Band-gap energy
- KHgSb: 0.2 eV
- Bi1.5Sb0.5YO4Cl: 2.1 eV